| Material | E_g (eV) |
|---|---|
| La4Se3O4 | 1.89 |
| Cd4SiSe6 | 1.95 |
| triiron tetraselenide | 0 |
| Ba3Ta2Se9 | 1.6 |